| Compound | Band gap (eV) |
|---|---|
| IrSiZr | 0 |
| yttrium iridate (Y2Ir2O7) | 0.4 |
| Li2IrSi3 | 0 |
| Ir2Th | 0 |
| Ir3Th7 | 0 |
| iridium diphosphide (IrP2) | 1.1 |
| Be5Ir | 0 |
| Zr2Ir | 0 |
| K2ZnS2 | 3.9 |
| K2Fe4O7 | 1.44 |